HgGa2S4 (E_g = 2.84 eV) is a semiconductor.

The conduction band of BiGaTeO6 lies 3.49 eV above its valence band.

La3SnGa5O14 is a wide-gap material whose band gap is around 4.6 eV.

GaFeO3 exhibits a band gap of about 2.7 eV.

Another example is MnGa2Se4, with a band gap of approximately 2.5 eV.

What is the band gap of Nb5Ga3? It has none, as it is a metal.

CePd2Ga has no band gap: it is a metal.

Consider LiGaGe2Se6, which has a band gap of about 2.64 eV.

For AgGaO2 (β), E_g = 2.18 eV.

What is the band gap of ZnGa6Pb5S15? It is 2.32 eV.